[lab-measured] MoS2 (P63/mmc, 300 K): highest zone-centre phonon = 470 cm⁻¹
[lab-measured] EuO (Fm-3m, roughly, by infrared reflectivity, on a crystal): highest zone-centre phonon = 199 cm⁻¹
[lab-measured] NaBi(WO4)2 (I41/a): highest zone-centre phonon = 910 cm⁻¹
[lab-measured] Y2SiO5 (C2/c): highest zone-centre phonon = 970 cm⁻¹
[lab-measured] Te (P3121, powder): highest zone-centre phonon = 141 cm⁻¹
[lab-measured] RbC8 (Fddd, 4 K): highest zone-centre phonon = 1490 cm⁻¹
[lab-measured] TiNiSn (F-43m): highest zone-centre phonon = 255 cm⁻¹
[lab-measured] NaNO3 (R-3c, powder): highest zone-centre phonon = 1380 cm⁻¹